RbZn₄As₃
Band gap: 0.58 eV

MgZn
Band gap: 0 eV

LiZnAs
Band gap: 1.51 eV

Cu2ZnSn0.5Ge0.5S4
Band gap: 1.94 eV

CeMgZn₂
Band gap: 0 eV

ZnF₂
Band gap: 7.0 eV

Zn0.76Ga0.24N0.24O0.76
Band gap: 2.83 eV

MgZn₅
Band gap: 0 eV

Cu₂ZnGeSe₄
Band gap: 1.63 eV

ZnYb₂S₄
Band gap: 2.5 eV